Going from Ca₂CuO₂Cl₂ to Cu(OH)Cl, the forbidden gap rises from 2.04 eV to 2.4 eV.